With a forbidden gap of around 1.1 eV, Ga2Te3 is a semiconductor. For KAl0.33Te1.67O6, the forbidden gap is 2.05 eV. Consider Rb2Te, which has a forbidden gap of 3.3 eV. K2ZnTe2 is a semiconductor. Its forbidden gap is 3.0 eV. ZrTe3 is a metal ($E_g$ = 0 eV). How wide is the forbidden gap in In2Te3? It's 1.0 eV. Rb2TeI6 is characterized by a forbidden gap of 1.43 eV. KAgTeS3 has a forbidden gap of around 2.4 eV. The forbidden gap of Bi3Te is 0 eV, as it is metallic. For ThTeO, $E_g$ = 1.45 eV.